Band gap
- Bi2Ga4O9: 2.75 eV
- BiCuSO: 1.07 eV
- Tl3Bi3(PS4)4: 1.88 eV
- YBi: 0 eV
- Bi6Fe2Ti3O18: 2.5 eV
- Bi12TiO20: 3.1 eV
- Sr3.00N0.97O0.050Bi1.060: 0.89 eV
- Bi2ClIO2: 1.86 eV
- GeSbBiTe4: 0.2 eV
- SrBi2O6: 1.93 eV